{"formula": "Ba (Im-3m, powder, 295 K): Pressure at room temperature above which bcc barium (phase I) is replaced by the hcp phase II", "source": "experimental", "value [GPa]": 5.5}
{"formula": "C2H6O6 (P21/c, powder): Approximate pressure at which, on compression, the acid proton of α-oxalic acid dihydrate begins to transfer to water, giving hydronium and oxalate ions (phase I to phase II), as inferred from infrared and Raman spectra", "source": "experimental", "value [GPa]": 2}
{"formula": "BaSi2 (P4332): Upper pressure limit of the cubic SrSi2-type phase of BaSi2 in high-pressure, high-temperature experiments (cubic field from about 550 to 850-900 degC); above this pressure the trigonal EuGe2-type phase is found instead", "source": "experimental", "value [GPa]": 6}
{"formula": "SrVO2H (P4/mmm, powder, tetragonal anion-ordered perovskite): Mott insulator to metal, approximate", "source": "experimental", "value [GPa]": 50}
{"formula": "NbOCl2 (C2, ferroelectric (C2) to antiferroelectric (C2/c), 300 K): FE to AFE, completion of transition on compression", "source": "experimental", "value [GPa]": 5.7}
{"formula": "ZrO2 (P42/nmc, nanostructure, 295 K): Pressure at which the continuous transformation of undoped tetragonal ZrO2 to the cubic fluorite structure appears complete, on compression at room temperature", "source": "experimental", "value [GPa]": 30}
{"formula": "Y2O3 (C2/m, 295 K): Pressure at which monoclinic B-type Y2O3 transforms to the trigonal A-type phase on compression at room temperature", "source": "experimental", "value [GPa]": 19}
{"formula": "CaF2 (Fm-3m, 300 K): Pressure at which cubic CaF2 begins to transform to the orthorhombic PbCl2-type (cotunnite) phase on compression at room temperature, marked by the first new Raman features", "source": "experimental", "value [GPa]": 8.7}
{"formula": "Ti (P63/mmc, 300 K): Elastic constant C11 of Ti after the change from hcp to the omega phase (P6/mmm), near 300 K; the omega phase's own value, not a difference (hcp Ti: 162.4 GPa)", "source": "experimental", "value [GPa]": 178.9}
{"formula": "BaClF (P4/nmm, powder): Pressure at which the tetragonal matlockite structure starts to transform to a high-pressure phase, on increasing quasi-hydrostatic pressure (not uniaxial stress) at room temperature", "source": "experimental", "value [GPa]": 21}
{"formula": "Au (Fm-3m): Shock stress at which fcc gold begins to transform to bcc on the shock Hugoniot (shock-heated, not room temperature). The onset is bracketed between 150 and 176 GPa; the value is the upper bound, the lowest stress at which bcc was seen, mixed with fcc", "source": "experimental", "value [GPa]": 176}
{"formula": "GaCuO2 (R-3m, 3-layer polytype): Pressure at which the irreversible phase transition out of the delafossite structure of CuGaO2 is complete on compression (±2 GPa)", "source": "experimental", "value [GPa]": 28}
{"formula": "PbSe (Fm-3m, powder, rock salt, 298 K): PbSe-I to PbSe-II, first appearance on compression", "source": "experimental", "value [GPa]": 5.16}
{"formula": "LaGaO3 (R-3c): Pressure at which LaGaO3 transforms, on compression at room temperature, from the orthorhombic Pbnm phase into the rhombohedral R-3c phase (first order; R-3c is the high-pressure phase)", "source": "experimental", "value [GPa]": 2.3}
{"formula": "SbI3 (R-3): Hydrostatic pressure at which the pressure coefficients of all Raman modes of SbI3 change; above it, up to the 2 GPa studied, every mode stiffens as pressure rises", "source": "experimental", "value [GPa]": 0.92}
{"formula": "HgTe (F-43m): Pressure at which HgTe (zinc blende at ambient pressure) becomes rocksalt on compression; it is reached through an intermediate cinnabar phase that forms at 1.4 GPa", "source": "experimental", "value [GPa]": 8}
{"formula": "BeO (P63mc, powder): Pressure at which wurtzite BeO begins to transform to the rocksalt structure on static compression; the wurtzite phase persists up to 175 GPa", "source": "experimental", "value [GPa]": 137}
{"formula": "MgTe (P63mc, powder): Zero-pressure bulk modulus of MgTe in the NiAs-type structure, formed from wurtzite under pressure; the modulus itself (uncertainty 5.4 GPa), not a difference", "source": "experimental", "value [GPa]": 60.6}
{"formula": "MnB2 (P6/mmm): Bulk modulus B0 of AlB2-type MnB2 from the fall of cell volume with pressure (equation-of-state fit to X-ray data reaching 42.6 GPa, pressure derivative B0' fixed at 4; uncertainty 3.7 GPa)", "source": "experimental", "value [GPa]": 169.9}
{"formula": "V2O3 (R-3c, powder, 300 K): Pressure above which corundum-type V2O3 transforms to a monoclinic metallic phase on compression at 300 K", "source": "experimental", "value [GPa]": 32.5}
{"formula": "BaMg(CO3)2 (R-3m): Bulk modulus K0 (±0.4 GPa, dK/dP = 6.1) of the high-pressure C2/c phase of norsethite, from an equation-of-state fit. It is softer than the trigonal phase (R-3c superstructure of R-3m), which has K0 = 66.2 ± 2.3 GPa in the same study", "source": "experimental", "value [GPa]": 41.9}
{"formula": "AlN (P63mc, powder, wurtzite to rocksalt): wurtzite-to-rocksalt transition in bulk AlN", "source": "experimental", "value [GPa]": 22.9}
{"formula": "V (Im-3m, 300 K): Approximate pressure above which single-crystal bcc vanadium distorts slightly to a rhombohedral lattice (primitive-cell angle falling below the cubic 109.47 degrees) on quasi-hydrostatic compression in mineral oil at 300 K", "source": "experimental", "value [GPa]": 40}
{"formula": "Xe (P63/mmc, 295 K): Onset pressure of the gradual martensitic fcc-to-hcp transition of Xe on compression at room temperature, where hcp diffraction peaks first appear; fcc is the low-pressure phase, and the two coexist above this pressure", "source": "experimental", "value [GPa]": 4.9}
{"formula": "V3O5 (C2/c): Hydrostatic pressure (not biaxial strain) of the structural transition of V3O5 seen by single-crystal X-ray diffraction, taken to be the same P2/c to I2/c change that occurs on heating through 428 K at ambient pressure; compression favours the I2/c form", "source": "experimental", "value [GPa]": 6.2}
{"formula": "SiO2 (P3121, 873 K): Elastic constant C12 of quartz after heating changes it from trigonal alpha (P3121/P3221) to hexagonal beta (P6222/P6422), at 600 °C. An absolute value, not a difference; up from 6.5 GPa in the same crystal as alpha-quartz at 19 °C", "source": "experimental", "value [GPa]": 17.8}
{"formula": "InS (Pnnm, orthorhombic to tetragonal, 293 K): orthorhombic to tetragonal transition at 293 K", "source": "experimental", "value [GPa]": 7.5}
{"formula": "BaO (Fm-3m, powder): Pressure at which rocksalt (B1) BaO transforms on compression to the hexagonal NiAs-type (B8) phase, the upper limit of the rocksalt phase", "source": "experimental", "value [GPa]": 10}
{"formula": "SiO2 (P3221): Elastic constant C33 of SiO2 in the alpha-cristobalite (P41212) structure instead of quartz (P3221), at room temperature; the value itself, not a difference", "source": "experimental", "value [GPa]": 42.4}
{"formula": "ZnSe (F-43m): Pressure of the zinc-blende (B3) to rock-salt (B1) transition of ZnSe on compression", "source": "experimental", "value [GPa]": 14.4}
{"formula": "LaCrGe3 (P63/mmc): onset of field-induced first-order metamagnetic transitions to FM1 and FM2, marking loss of zero-field ferromagnetism", "source": "experimental", "value [GPa]": 2.1}
{"formula": "YbVO4 (I41/amd, zircon): zircon to scheelite", "source": "experimental", "value [GPa]": 7.3}